ScCuCa0.03O2
Band gap: 3.9 eV

scandium(III) selenide
Band gap: 2.13 eV